Cu3TbS3 is known to have a gap of approximately 1.62 eV. ScCu has a gap of 0 eV. It is a metal. The valence and conduction bands of Cu2PbO2 are separated by about 1.7 eV. Cu0.9Ni0.1 is a metal, with no gap.